Some typical values of the band-gap energy are 0 eV for La(FeP)₂, 0 eV for Ba₂Ti₂Fe₂As₄O, 2.1 eV for iron(III) iodate (Fe(IO₃)₃), 1.2 eV for FeZnMo₃O₈, 1.38 eV for In₂FeS₄, 0.9 eV for iron diselenide, 0 eV for PtFe, 2.58 eV for lithium iron(III) diphosphate, 0.27 eV for FeSb₂Te and 0.42 eV for TlFeTe₂.